K₂Ce(PO₄)₂
Energy gap: 2.46 eV

scandium(III) phosphate (ScPO₄)
Energy gap: 7.2 eV

molybdenum diphosphide (MoP₂)
Energy gap: 0 eV

P₂Pd₃S₈
Energy gap: 2.12 eV

lutetium phosphate
Energy gap: 8.27 eV

LuNi₄P₂
Energy gap: 0 eV